What is the band gap of CeNiGe₃? It has none, as it is a metal. YbNi₂ has no band gap: it is a metal. NpNiSi₂ has no band gap: it is a metal. NiPSe₃ is characterized by a band gap of 1.2 eV. What is the band gap of NbNi₂Sn? It has none, as it is a metal. Take the band gap of HoNi0.92Sb to be about 0.15 eV. Eg(NiCl₂) = 4.7 eV. The band gap of CeNi₂Sn₂ is 0 eV, as it is metallic. For NiSc₂, the band gap is zero. For Ni₃Bi₂S₂, the band gap is zero.